Rb0.25WO3 has a band gap of 0 eV. It is a metal. What is the band gap of Rb2Te? It is 3.3 eV. The conduction band of RbSc(SeO3)2 lies around 4.9 eV above its valence band. RbCuZrSe3 has a 0.95 eV band gap.